| Material | $E_g$ (eV) |
|---|---|
| HfRh3 | 0 |
| BaHf0.331Zr0.669S3 | 1.88 |
| Hf3SeS5 | 1.73 |
| HfOs2 | 0 |
| Hf0.75Nb0.25 | 0 |
| GaHf2 | 0 |
| CsHfCuS3 | 1.7 |
| HfNCl | 3.5 |
| Hf2Se3S | 1.35 |
| Pd2HfIn | 0 |